Laboratory data

- EuS (Fm-3m, to the CsCl type): transition pressure (lab-measured) 21.5 GPa
- BiMnO3 (C2/c, to the P2₁/c structure, at room temperature, by x-ray diffraction, on a single crystal): transition pressure (lab-measured) 1 GPa
- PbWO4 (I41/a, roughly, to monoclinic PbWO₄-III (P2₁/n), the onset of a partial transition, at room temperature, by Raman scattering, on a single crystal): transition pressure (lab-measured) 6.2 GPa
- GaP (F-43m, roughly, to GaP-II, a distorted rock-salt structure): transition pressure (lab-measured) 22 GPa
- ZnF2 (P42/mnm, to the CaCl₂ type, at room temperature, by Raman scattering): transition pressure (lab-measured) 4.5 GPa
- HgS (P3221, roughly, to the NaCl type, by x-ray diffraction, on a powder): transition pressure (lab-measured) 21 GPa
- NiPS3 (C2/m, roughly, the onset, to a C2/m phase with slipped layers, by x-ray diffraction, on a powder): transition pressure (lab-measured) 15 GPa
- La3Ni2O7 (Cmcm, to the Fmmm structure, at room temperature, by synchrotron x-ray diffraction, on a polycrystal): transition pressure (lab-measured) 12.3 GPa
- CaSi2(BO4)2 (Pnma, roughly, to danburite-II, with silicon in SiO₅ trigonal bipyramids, by x-ray diffraction, on a single crystal): transition pressure (lab-measured) 23 GPa
- TiBrO (Pmmn, roughly, at room temperature, by x-ray diffraction, on a powder, to a structure of another, undetermined symmetry): transition pressure (lab-measured) 14 GPa
- IrO2 (P42/mnm, to an orthorhombic distortion of the rutile structure, at room temperature, by x-ray diffraction, on a minority phase in a powder): transition pressure (lab-measured) 15 GPa
- V2O3 (R-3c, to a monoclinic metal, at 300 K): transition pressure (lab-measured) 32.5 GPa